YNi2B2C (I4/mmm): Slope of the superconducting transition temperature (Tc = 15.9 K) with uniaxial pressure in the (001) plane, along [100], at zero pressure: dTc/dp_ab, from the measured jumps in thermal expansion and heat capacity by the Ehrenfest relation. Pressure is positive in compression, so in-plane compression lowers Tc and tension raises it. It is for stress along one in-plane axis; equal biaxial stress gives twice this by measurement -> value -1.02 1e-2 K/kbar